Measured properties

NdTiO3 (Pnma, by neutron diffraction, for Ti) | experimental | ordered moment 0.54 μB
Cr0.846Fe0.154 (Im-3m, for Cr, 4.2 K) | experimental | ordered moment 0.13 μB
Sr2Mn3As2O2 (I4/mmm, for Mn in the Mn₂As₂ layers, at 4 K, by neutron diffraction, for Mn) | experimental | ordered moment 3.4 μB
Sc3In (P63/mmc, for Sc) | experimental | ordered moment 0.066 μB
EuNi2As2 (I4/mmm, tetragonal ThCr2Si2 type, for Eu, 2 K) | experimental | ordered moment 6.8 μB
Cu0.918Mg0.082GeO3 (Pmma, for Cu, 1.3 K) | experimental | ordered moment 0.16 μB
Nd2CuO4 (I4/mmm, for Cu, 78 K) | experimental | ordered moment 0.4 μB
CeRhSi3 (I4mm, tetragonal noncentrosymmetric I4mm, for Ce) | experimental | ordered moment 0.1 μB
Ce3Ge6Pd20 (Fm-3m, on the 4a site, the only one that orders magnetically, at 0.05 K, by neutron scattering, for Ce) | experimental | ordered moment 1.1 μB
USbTe (P4/nmm, tetragonal P4/nmm, for U) | experimental | ordered moment 1.9 μB
Ca2CoSi2O7 (P-421m, give or take 0.2, at 2 K, by neutron diffraction, on a single crystal, for Co) | experimental | ordered moment 3.1 μB
Nb0.997Fe2.003 (P63/mmc, for Fe, 4 K) | experimental | ordered moment 0.085 μB
RbCo2Se2 (I4/mmm, for Co) | experimental | ordered moment 0.59 μB
NdTiGe (P4/nmm, powder, for Nd, 2 K) | experimental | ordered moment 2.5 μB
YMn0.9Ga0.1O3 (P63cm, doped, hexagonal, for Mn, 6 K) | experimental | ordered moment 2.1 μB
CrCl3 (R-3, at 5.5 K, by neutron diffraction, on a single crystal, for Cr) | experimental | ordered moment 2.9 μB
Er2Ti2O7 (Fd-3m, cubic pyrochlore, for Er) | experimental | ordered moment 3 μB
HoCdCu4 (F-43m, powder, cubic C15b, for Ho, 4 K) | experimental | ordered moment 9.5 μB
LaCo2P2 (I4/mmm, for Co, 2 K) | experimental | ordered moment 0.46 μB
Mn3Zn0.99N (Pm-3m, for Mn, 80 K) | experimental | ordered moment 1.4 μB
Li2CuO2 (Immm, with the whole moment ascribed to copper, at 1.5 K, by neutron diffraction, on a powder, for Cu) | experimental | ordered moment 0.96 μB
NbAlCo2 (Fm-3m, for Co) | experimental | ordered moment 0.67 μB
YCrO3 (Pnma, powder, orthorhombic perovskite, for Cr, 12 K) | experimental | ordered moment 2.5 μB
Ba3LaRu2O9 (P63/mmc, at 1.5 K, by neutron powder diffraction, on a polycrystal, for Ru) | experimental | ordered moment 1.3 μB